KPbBiSe3 ($E_g$ = 0.58 eV) is a semiconductor. The bandgap of potassium hexaiodoplatinate (K2PtI6) is 1.36 eV. Hg3K is metallic, so its bandgap is 0 eV. K10Zn4Ge4S17 is a wide-gap material with a bandgap of 3.34 eV.